| Material | Energy gap (eV) |
|---|---|
| PbVO₃Cl | 2.25 |
| VAl₃ | 0 |
| V₃Sb₂ | 0 |
| V₂PbO₆ | 2.6 |